For CeSF, the bandgap is around 2.08 eV.

The bandgap of NaCu5S3 is approximately 0.49 eV.

Ag5P(S2Cl)2's bandgap is about 2.71 eV.

Cs2SnS14 is a semiconductor with a bandgap of around 2.44 eV.